Li0.6Ag0.4GaS2 has a 3.4 eV band gap. Ba₂FeSbS₅ (E_g = 0.95 eV) is a semiconductor.